Experimental results

Researchers measured BiPO4 (P21/c, powder, diffuse reflectance) and found that its band gap is 3.87 eV. When Tl4PbSe3 (P4/ncc, tetragonal, ellipsometry / UV-vis diffuse reflectance) is measured, the band gap is 0.34 eV. When GaAs0.66Sb0.34 (F-43m, photoluminescence peak, 77 K) is measured, the band gap is 0.98 eV. Researchers measured MoSe2 (P63/mmc, few layer, 2 layers, STS dI/dV band-edge fitting) and found that its band gap is 1.72 eV. When InGaO3 (C2/m, film) is measured, the band gap is 3.4 eV. Researchers measured Li2GePbS4 (I-42m) and found that its band gap is 2.41 eV. When SnO (P4/nmm) is measured, the band gap is 0.7 eV. Researchers measured Zn0.99Cu0.01O (P63mc, nanostructure, UV-vis absorption) and found that its band gap is 3.3 eV. Researchers measured ZnO (P63mc, film, optical transmission) and found that its band gap is 3.23 eV. Researchers measured Ca2Si5N8 (Cc, powder, monoclinic, diffuse reflection spectroscopy) and found that its band gap is 4.96 eV. When BiCoO3 (P4mm, powder, tetragonal perovskite, soft X-ray emission and absorption) is measured, the band gap is 1.7 eV. Researchers measured GeSe (Pnma, film, orthorhombic alpha-GeSe, optical absorption, 300 K) and found that its band gap is 1.3 eV.